Terbium chromite (TbCrO₃) is a wide-gap material with a band gap of approximately 3.27 eV. Ca₄Al₂O₆Fe₂As₂ is a metal (E_g = 0 eV). Sr₂ZnSn₂OS₆ has a 3.52 eV band gap. With a band gap of 0.3 eV, Pr0.5Sr0.5MnO3 is a narrow-gap material. CaFeSeO (Pnma) is a semiconductor with a band gap of 1.83 eV. The valence and conduction bands of cobalt tantalate are separated by approximately 3.22 eV.